Experimental results

Fe3Sn2 (R-3m, 295 K): Lattice constant c (hexagonal axes) of R-3m Fe3Sn2 under a hydrostatic pressure of 26 GPa at room temperature (down from 19.734 A at 1 GPa) | measured | value 18.22 A
CoSi (P213): Nearest Co-Co distance at room temperature with 15% of the Si in CoSi replaced by Ge; absolute length, +/-0.01 A, unchanged within error from pure CoSi (2.71 A) and from 2%, 5% and 10% Ge (2.71, 2.71, 2.70 A) | measured | value 2.71 A
AlB2 (P6/mmm, powder, 16 K): Spacing along [0001] between an Al plane and the neighbouring boron plane at 16 K in the AlB2/MgB2 superlattice with one Al plane alternating with one Mg plane (n = 1, ordered MgAlB4); the boron planes lie nearer Al than Mg | measured | value 1.62 A
Li (Fm-3m, 78 K): Lattice constant c (two close-packed layers) of the low-temperature phase of Li indexed as hcp (P6_3/mmc; later identified as mainly 9R) at 78 K and ambient pressure | measured | value 5.093 A